How wide is the band gap in MnGa2Se4? It's 2.5 eV. KPAuSe3 is a semiconductor with a band gap of around 1.93 eV. Take the band gap of In1.6Ga0.4HgSe4 to be 1.69 eV. SnS0.4Se1.6 is characterized by a band gap of 1.41 eV.